- CoGe (P213, down to 2.5 K, by magnetic susceptibility, on a polycrystal): magnetic order (lab-measured) none
- CrBO3 (R-3c, calcite-type): magnetic order (lab-measured) antiferromagnetic
- BaNd2ZnS5 (I4/mcm, in a 2-Q pattern of ferromagnetic dimers, down to 1.4 K, by neutron diffraction, on a single crystal): magnetic order (lab-measured) antiferromagnetic
- MnPd (P4/mmm): magnetic order (lab-measured) antiferromagnetic
- GdFe3 (R-3m, by magnetometry, on a polycrystal): magnetic order (lab-measured) ferrimagnetic
- Pa (I4/mmm): magnetic order (lab-measured) none
- CeRhSb (Pnma): magnetic order (lab-measured) none
- BaMn2Sb2 (I4/mmm, tetragonal ThCr2Si2-type, 6 K): magnetic order (lab-measured) antiferromagnetic
- Ge3Np (Pm-3m, down to 1.7 K, by Mössbauer spectroscopy): magnetic order (lab-measured) none
- CrAs (Pnma, orthorhombic Pnma): magnetic order (lab-measured) antiferromagnetic
- LiFeSi2O6 (P21/c, monoclinic clinopyroxene): magnetic order (lab-measured) antiferromagnetic
- Ni2MnIn (Fm-3m, L2_1 Heusler, cubic): magnetic order (lab-measured) ferromagnetic
- NaCu2O2 (Pnma, orthorhombic, 3 K): magnetic order (lab-measured) antiferromagnetic
- Fe2RuGe (F-43m, disordered inverse Heusler (XA, Hg2CuTi type), 300 K): magnetic order (lab-measured) ferromagnetic
- Ho2Ru2O7 (Fd-3m, of the Ru moments, with the Ho moments ordering ferromagnetically below 1.55 K, at 31 K, by neutron diffraction, on a powder, for Ru): magnetic order (lab-measured) antiferromagnetic
- NdGa3Cu (I4mm, k = (0.2, 0, 0), at 0.3 K, by neutron diffraction, on a single crystal): magnetic order (lab-measured) antiferromagnetic
- Ti6Ni16Si7 (Fm-3m, down to 5 K, from the magnetic susceptibility, on a polycrystal): magnetic order (lab-measured) none
- CuIr1.5Cr0.5S4 (Fd-3m, cubic spinel (average structure)): magnetic order (lab-measured) ferromagnetic
- CrNb4S8 (P63/mmc, at 4.2 K): magnetic order (lab-measured) antiferromagnetic
- La0.67Sr0.33MnO3 (R-3c, ceramic, rhombohedral perovskite): magnetic order (lab-measured) ferromagnetic
- ErMgSn (I4/mmm, in an incommensurate, modulated pattern, by neutron diffraction, on a powder): magnetic order (lab-measured) antiferromagnetic
- DyNiC2 (Amm2, of the Dy moments, by magnetic susceptibility, on a polycrystal, at low temperature, for Dy): magnetic order (lab-measured) antiferromagnetic
- CuP2U (I4/mmm, by magnetic measurements, on a single crystal, at low temperature): magnetic order (lab-measured) ferromagnetic
- BaCo2GdO5 (P4/mmm, of the Co moments, down to 2 K, by SQUID magnetometry, on a single crystal, for Co): magnetic order (lab-measured) antiferromagnetic
- SmRuAsO (P4/nmm, of the Sm moments, by magnetisation and heat capacity, on a polycrystal, at low temperature, for Sm): magnetic order (lab-measured) antiferromagnetic
- EuMn2As2 (P-3m1, trigonal CaAl2Si2-type): magnetic order (lab-measured) antiferromagnetic
- Sr2CuWO6 (I4/m, of type 2, with k = (1/2, 0, 1/2), at 3.5 K, by neutron diffraction, on a powder): magnetic order (lab-measured) antiferromagnetic
- NiBi3 (Pnma, at 0.3 K, by zero-field muon spin relaxation, on single crystals): magnetic order (lab-measured) none
- CuB2O4 (I-42d, in an incommensurate helix, at low temperature): magnetic order (lab-measured) antiferromagnetic
- FeAs2 (Pnnm, from the magnetic susceptibility, on a single crystal): magnetic order (lab-measured) none
- DyIr2Si2 (I4/mmm, from the magnetisation, on a single crystal, at low temperature): magnetic order (lab-measured) antiferromagnetic
- Fe2N0.72 (P6322, powder, hexagonal epsilon, 80 K): magnetic order (lab-measured) ferromagnetic